Measured properties

[experimental] Na3GaS3 (P21/c): unit cell = 22.40 Å³ per atom
[experimental] CuH2Pb2I3O2 (Fddd, 298 K): unit cell = a = 16.674 Å, b = 20.886 Å, c = 20.887 Å, 22.73 Å³ per atom